Energy gap
- gadolinium orthoferrite (GdFeO3): 2.21 eV
- BiFeWO6: 2.35 eV
- Ho(FeGe)2: 0 eV
- BaFe2(PO4)2: 1.5 eV
- SrFe2P2: 0 eV
- Sc3FeC4: 0 eV